The valence and conduction bands of BaAl2B2O7 are separated by around 6.19 eV. Magnesium diboride is a metal (Eg = 0 eV).